| Crystal | Band-gap energy (eV) |
|---|---|
| TiGa₃ | 0 |
| Zr0.8Ti0.2S3 | 1.65 |
| Ti0.96Cu0.04O2 | 3.06 |
| bismuth pyrotitanate | 3.0 |